What is the bandgap of CrBr3? It is 1.48 eV. For RbPb2Cl2Br3, E_g = 3.62 eV.